The forbidden gap in gallium monoselenide (GaSe) amounts to 2.05 eV.

Ga3Zr5 is a metallic conductor, and has no forbidden gap.

LaGa2 is a metal ($E_g$ = 0 eV).

The forbidden gap of Na2Ga2SnS6 is about 2.29 eV.

Consider gallium mononitride, which has a forbidden gap of approximately 3.4 eV.

Sr2GaO3CuS exhibits a forbidden gap of about 2.43 eV.

For Ga1.04In0.96P2, the forbidden gap is about 1.9 eV.

The valence and conduction bands of Zn0.25Mn0.75Ga2Se4 are separated by around 2.52 eV.

The forbidden gap is 3.08 eV in Er3GaS6, against 1.42 eV in gallium arsenide (GaAs).